The energy gap of YCrB4 (0.2 eV) is narrower than that of LiAlB14 (1.82 eV).